compound, source, unit cell
"SiC (F-43m, 3C polytype (zincblende))", measured, a = 4.36 Å
"DyNiC2 (Amm2, polycrystal, 295 K)", measured, c = 6.04 Å